Nb₅OPt₃ is metallic, so its band gap is 0 eV. What is the band gap of Sr₂MgWO₆? It is approximately 3.6 eV. For SnO, the band gap is 0.7 eV. Ba₂DySbO₆ (Eg = 4.52 eV) is a wide-gap material. How wide is the band gap in Al₂O₃ (sapphire)? It's 9.0 eV. For Sr₂ZnMoO₆, the band gap is 2.7 eV. The conduction band of TbTaO₄ lies 4.0 eV above its valence band. Another example is PbTa₄O₁₁, with a band gap of about 3.8 eV. The valence and conduction bands of BaZr0.9999Bi0.0001O3 are separated by 4.9 eV. PrScO₃ exhibits a band gap of 4.74 eV.